Values from experiment

[lab-measured] Pt (Fm-3m, 0 K): elastic constant C12 = 254 GPa
[lab-measured] Ti0.27V0.73 (Im-3m, 298 K): elastic constant C12 = 111 GPa
[lab-measured] NaBr (Fm-3m, 300 K): elastic constant C12 = 10 GPa
[lab-measured] YbPO4 (I41/amd): elastic constant C12 = 22 GPa
[lab-measured] Ti (P63/mmc, hcp alpha): elastic constant C12 = 92 GPa
[lab-measured] Li3N (P6/mmm): elastic constant C12 = 38 GPa
[lab-measured] LuNi2B2C (I4/mmm, 77 K): elastic constant C12 = 163 GPa
[lab-measured] InPS4 (I-4): elastic constant C12 = 9 GPa